Gadolinium oxyorthosilicate is known to have a bandgap of approximately 5.95 eV.

NaH3(SeO3)2 is known to have a bandgap of approximately 4.95 eV.

It takes 3.9 eV to lift an electron across the bandgap of strontium yttrium niobate.

$E_g$(lanthanum oxybromide (LaOBr)) = 5.35 eV.

Lanthanum dititanate is a wide-gap material whose bandgap is around 3.8 eV.

With a bandgap of around 5.59 eV, Ba3Y4O9 is an insulator.

For yttrium oxyorthosilicate (Y2SiO5), the bandgap is 6.69 eV.

Sr2CrNbO6 has a 2.36 eV bandgap.

K0.3MoO3 is a narrow-gap material with a bandgap of 0.15 eV.

With a bandgap of 2.6 eV, trimanganese tellurate is a semiconductor.